Another example is SnSe0.8Te0.2, with a forbidden gap of 0.6 eV. $E_g$(dibismuth tritelluride) = 0.15 eV. With a forbidden gap of about 3.9 eV, Ca2CdTeO6 is a wide-gap material. Take the forbidden gap of MnZnTe2 to be around 2.0 eV. Cd0.877Zn0.123Te has a forbidden gap of 1.58 eV. SiSbTe3 possesses a forbidden gap of approximately 0.6 eV.